Ca₂GdSbO₆ possesses a gap of 4.7 eV.

With a gap of about 3.4 eV, CaLa₂Ti₃O₁₀ is a wide-gap material.

Dodecacalcium hepta-aluminate is an insulator. Its gap is 7.0 eV.

Ca₅As₂(NH)₂ is known to have a gap of 2.01 eV.